What is the gap of ScCuCa0.03O2? It is about 3.9 eV.

The gap in CuTeCl amounts to about 1.4 eV.

For KThCuS3, $E_g$ = 2.95 eV.

UCu2Sn is a metallic conductor, and has no gap.